LuMo6Se8 is a metal (E_g = 0 eV).

The accepted value for the energy gap of SrSe is 3.81 eV.